Table 3. Band gap of some solids
Material	Eg (eV)
Ti₃N₄	0.93
Ca₂BN₂Cl	3.99
LaZrO₂N	2.8
Li₃CaMnN₃	1.19
Ca₂Si₅N₈	4.96
Li0.2Zn0.8Ge1.2Ga0.8N3	3.16
CuH₃C₄IN	2.28
Nb₃Al₂N	0
Ca₂ZnN₂	1.6
CaTaO₂N	2.4